Pd₃P is metallic, so its band gap is 0 eV. Ta₂PdSe₆ has no band gap: it is a metal. Pd₂SnTm is a metal, with no band gap. For PdH, the band gap is zero. Eg(K₂PdBr₄) = 1.82 eV. Y₂PdGe₃ has a band gap of 0 eV. It is a metal. GePdYb is metallic, so its band gap is 0 eV. CePd₅Al₂ is a metal (Eg = 0 eV). The band gap of Pd₂YSn is 0 eV, as it is metallic. Cu₃Pd is a metal, with no band gap.